| Crystal | $E_g$ (eV) |
|---|---|
| LaErS3 | 1.6 |
| SnS0.3Se0.7 | 0.91 |
| Li4SnS4 | 3.54 |
| AgSb0.3Bi2.7S5 | 0.6 |